Cd0.56Mg0.44Se
Forbidden gap: 2.7 eV

Mg2Ge0.6Si0.4
Forbidden gap: 0.75 eV

Mg3Sb1.2Bi0.8
Forbidden gap: 0.24 eV

magnesium bromide
Forbidden gap: 8.2 eV

magnesium metagermanate (MgGeO3)
Forbidden gap: 5.68 eV

magnesium telluride
Forbidden gap: 3.5 eV